Bandgap
- Nd₄(GeS₄)₃: 2.62 eV
- Nd: 0 eV
- SrNdCuS₃: 1.94 eV
- Ne: 21.58 eV